| composition | unit cell, measured |
|---|---|
| VNiSi (Pnma, powder) | b = 3.578 Å |
| SrGd2O4 (Pnma) | a = 10.123 Å, b = 3.472 Å, c = 12.048 Å, 15.12 Å³ per atom |
| La5MgRe3O16 (P-1) | 12.86 Å³ per atom |
| HoPt1.055Zn0.945 (Pnma) | a = 6.882 Å, b = 4.081 Å, c = 8.125 Å |
| K3B12H12I (R-3m) | a = 10.24 Å, c = 11.278 Å, 12.19 Å³ per atom |
| Al2Zn0.9Cu0.1O4 (Fd-3m) | a = 8.056 Å |
| TmPO4 (I41/amd) | a = 6.829 Å, c = 5.98 Å, 11.62 Å³ per atom |
| LiTaO3 (R3c, powder) | a = 5.159 Å, c = 13.745 Å |
| CePt3B (P4mm) | a = 4.004 Å, c = 5.075 Å |
| Cd5B3ClO9 (Cm, 296 K) | 12.50 Å³ per atom |
| TiAlCu2 (Fm-3m) | a = 6.024 Å |
| ZrBr (R-3m, powder) | a = 3.503 Å, c = 28.071 Å |
| Eu0.952Ba0.048O (Fm-3m) | a = 5.163 Å |
| C14H14Cl2N2OZn (P-1, 293 K) | a = 7.981 Å, b = 16.462 Å, c = 19.508 Å |
| C5H7BrO2Pd (P-1, 100 K) | 11.34 Å³ per atom |
| ScCoSi (Pnma, powder) | c = 6.929 Å |
| AgBi(PS3)2 (P-1, 298 K) | a = 6.383 Å, b = 7.144 Å, c = 9.537 Å |
| LiHg (Pm-3m) | a = 3.287 Å, 17.76 Å³ per atom |
| C3H12O2N12 (P-1, 173 K) | 9.03 Å³ per atom |
| H13S2N3O8 (P-1, 120 K) | 8.55 Å³ per atom |
| HgS (P3221) | a = 4.145 Å, c = 9.496 Å, 23.55 Å³ per atom |
| C5H11Cl2O3V (P-1, 173 K) | 10.35 Å³ per atom |
| MnBi12O20 (I23, 293 K) | a = 10.23 Å, 16.22 Å³ per atom |
| Mg0.97Co0.03B2 (P6/mmm, 300 K) | a = 3.084 Å, c = 3.522 Å |
| MnP2H6C2O6 (P-1, 298 K) | 9.61 Å³ per atom |
| Bi0.98Lu0.02FeO3 (R3c) | a = 5.578 Å, c = 13.869 Å |
| HgH5C2PO3 (P21/c, 293 K) | 10.56 Å³ per atom |
| C8H11NO2S (P-1, 299 K) | 9.82 Å³ per atom |
| GdMnB4 (Pbam) | a = 5.944 Å, b = 11.51 Å, c = 3.464 Å, 9.87 Å³ per atom |
| CrBPbO4 (Pnma) | a = 6.95 Å, b = 5.941 Å, c = 8.139 Å, 12.00 Å³ per atom |
| TbRh3B (Pm-3m, powder, cubic perovskite) | a = 4.174 Å |
| Mn0.95Pd0.05CoGe (P63/mmc, 295 K) | a = 4.075 Å, c = 5.285 Å |